Reported measurements

## ThO2 (Fm-3m): Solubility limit of nitrogen in solid ThO2, as mole percent of dissolved ThN, at the ThO2-ThN eutectic temperature of 2660 degC under 100 torr of N2
Measured results
value: 10 mol %